Ba2Cd2Cu2S5 is known to have a band gap of approximately 2.21 eV.

Cd0.99Be0.01Te possesses a band gap of approximately 1.53 eV.

Consider Cd0.5Ca0.5O, which has a band gap of about 2.83 eV.

For cadmium tin diarsenide, $E_g$ = 0.26 eV.

K2CdSnS4 is known to have a band gap of around 2.2 eV.

Cd0.95Be0.05Te ($E_g$ = 1.64 eV) is a semiconductor.

It takes 0.23 eV to lift an electron across the band gap of Cd3As1.32P0.68.

For Zn0.33Cd0.67Se, the band gap is about 1.99 eV.

KCdCO3F possesses a band gap of 5.11 eV.

The band gap of CaCd2P2 is 1.58 eV.